{"formula": "Pu (Fm-3m)", "source": "lab-measured", "unit cell": "a = 4.63 Å, 24.9 Å³ per atom"}
{"formula": "In0.85Ni0.15TaO3.925 (P2/c)", "source": "lab-measured", "unit cell": "b = 5.77 Å"}
{"formula": "Eu2O3 (C2/m)", "source": "lab-measured", "unit cell": "a = 14.12 Å, b = 3.6 Å, c = 8.82 Å"}
{"formula": "TbFeSb3 (Pbcm, 298 K)", "source": "lab-measured", "unit cell": "a = 12.39 Å, b = 6.12 Å, c = 12.02 Å, 22.8 Å³ per atom"}
{"formula": "H7C2NClF (Pbca, 150 K)", "source": "lab-measured", "unit cell": "a = 7.62 Å, b = 8.54 Å, c = 14.83 Å, 10.1 Å³ per atom"}
{"formula": "Ba2LaAg5S6 (C2/m, 115 K)", "source": "lab-measured", "unit cell": "a = 13.91 Å, b = 4.23 Å, c = 11.21 Å"}
{"formula": "La2Co2Se2O3 (I4/mmm)", "source": "lab-measured", "unit cell": "a = 4.07 Å, c = 18.42 Å, 16.9 Å³ per atom"}
{"formula": "BeF2 (P6222)", "source": "lab-measured", "unit cell": "a = 4.9 Å, c = 5.38 Å, 12.4 Å³ per atom"}
{"formula": "C13H4F5N (P-1, 296 K)", "source": "lab-measured", "unit cell": "11.2 Å³ per atom"}
{"formula": "LiIr (P-6m2, powder, hexagonal, isostructural to LiRh (P-6m2))", "source": "lab-measured", "unit cell": "a = 2.65 Å, c = 4.4 Å"}
{"formula": "Mn1.4Ni0.6P2S6 (C2/m, monoclinic layered, 293 K)", "source": "lab-measured", "unit cell": "a = 6.01 Å, b = 10.4 Å, c = 6.78 Å"}
{"formula": "CsU2P3O12 (P21/c, 100 K)", "source": "lab-measured", "unit cell": "16.6 Å³ per atom"}
{"formula": "ScZn2 (P63/mmc)", "source": "lab-measured", "unit cell": "a = 5.25 Å, c = 8.48 Å"}
{"formula": "KNaS (Pnma)", "source": "lab-measured", "unit cell": "a = 7.7 Å, b = 4.6 Å, c = 8.29 Å"}
{"formula": "AgVF6 (P-4c2, powder)", "source": "lab-measured", "unit cell": "a = 4.9 Å, c = 9.42 Å"}
{"formula": "Ti0.984Nb0.016 (P6/mmm)", "source": "lab-measured", "unit cell": "a = 4.63 Å, c = 2.83 Å"}